Cs2Sn2S6
Bandgap: 2.44 eV

BGGS
Bandgap: 3.26 eV

Ba2As1.25Sb0.75S5
Bandgap: 1.82 eV

RbHfCuS3
Bandgap: 1.7 eV